Measured properties

Task: give the experimental result for MnAl2O4 (Fd-3m).
Answer: elastic constant C11 271.3 GPa

Task: give the experimental result for BaF2 (Fm-3m).
Answer: elastic constant C11 89.2 GPa

Q: What elastic constant C11 has been measured for SrCO3 (Pnma)?
A: 75 GPa.

Task: give the experimental result for NaF (Fm-3m, 300 K).
Answer: elastic constant C11 97.1 GPa

Task: give the experimental result for AlNi (Pm-3m).
Answer: elastic constant C11 211.5 GPa

Q: What elastic constant C11 has been measured for Mn2.43Fe0.47Ca0.12Al1.98Si3O12 (Ia-3d, 298 K)?
A: 303.1 GPa.

Task: give the experimental result for InAs (F-43m).
Answer: elastic constant C11 83.29 GPa

Q: What elastic constant C11 has been measured for YCu (Pm-3m, 300 K)?
A: 113.4 GPa.

Task: give the experimental result for Ti0.706V0.294 (Im-3m, 298 K).
Answer: elastic constant C11 140 GPa

Task: give the experimental result for Tl (Im-3m, at 523 K, by inelastic neutron scattering).
Answer: elastic constant C11 43 GPa

Q: What elastic constant C11 has been measured for LiCl (Fm-3m, 300 K)?
A: 49.4 GPa.

Task: give the experimental result for GdScO3 (Pnma).
Answer: elastic constant C11 297 GPa

Task: give the experimental result for KRbCl2 (Fm-3m, 300 K).
Answer: elastic constant C11 40 GPa

Q: What elastic constant C11 has been measured for Si (Fd-3m, 298 K)?
A: 165.6 GPa.

Q: What elastic constant C11 has been measured for MoSe2 (P63/mmc)?
A: 191 GPa.

Task: give the experimental result for MgSiO3 (Pnma, orthorhombic perovskite (Pbnm), (Pbnm setting, 300 K).
Answer: elastic constant C11 528 GPa

Q: What elastic constant C11 has been measured for KNO3 (Pnma, by ultrasonic pulse echo, on a single crystal)?
A: 20.4 GPa.

Task: give the experimental result for LiH (Fm-3m).
Answer: elastic constant C11 63.6 GPa

Task: give the experimental result for GaN (P63mc, doped, wurtzite, 300 K).
Answer: elastic constant C11 360.3 GPa